| Compound | E_g (eV) |
|---|---|
| Bi₁₂GeO₂₀ | 3.25 |
| ThSeO | 1.65 |
| Y₂O₂Bi | 0 |
| Bi₂O₃ (α) | 2.85 |
| UTeO | 0 |
| Lu0.5Sc0.5FeO3 | 1.75 |